Na2SrGeS4
Band-gap energy: 3.8 eV

Sr2MoO4
Band-gap energy: 0 eV